Measured properties

- BS (R3m, in the basal plane, 295 K): hole mass (experimental) 0.93 m_e
- Cu2O (Pn-3m, cuprite, 1.2 K): hole mass (experimental) 0.7 m_e